Laboratory data

composition & method & unit cell \\
\hline
PuOs2 (Fd-3m) & experiment & a = 7.53 Å, 17.79 Å³ per atom \\
B (Pnnm, gamma-B28 orthorhombic, 293 K) & experiment & a = 5.051 Å, b = 5.618 Å, c = 6.979 Å \\
ZrSSe (P-3m1) & experiment & a = 3.715 Å \\
Cs3GaP2 (P21/c) & experiment & 37.64 Å³ per atom \\
BaAgP (P63/mmc) & experiment & a = 4.496 Å \\
C7H12CdN3OPS3 (P21, 213 K) & experiment & 13.13 Å³ per atom \\
Mg2Te3O8 (C2/c) & experiment & a = 12.603 Å, b = 5.225 Å, c = 11.633 Å \\
H8C5S2 (P21/c, 173 K) & experiment & 10.20 Å³ per atom \\
NiMoP (P-62m) & experiment & a = 5.861 Å, c = 3.704 Å, 12.24 Å³ per atom \\
Ni0.9Fe0.1Al2O4 (Fd-3m) & experiment & a = 8.062 Å \\
C16H16N2O10Zn (P1, 293 K) & experiment & 9.56 Å³ per atom \\
CsAlAgF6 (Pnma) & experiment & a = 7.38 Å, b = 7.241 Å, c = 10.352 Å, 15.37 Å³ per atom \\
ThCdMo3O12 (P63/m) & experiment & a = 9.803 Å, c = 6.35 Å, 15.54 Å³ per atom \\
BiPd3 (Pmma) & experiment & a = 9.393 Å, b = 5.752 Å, c = 4.954 Å \\
Fe1.5Mn0.5CrAl (Fm-3m) & experiment & a = 5.8 Å \\
Si0.448Ti0.436Ni3.12 (Pm-3m) & experiment & a = 3.55 Å \\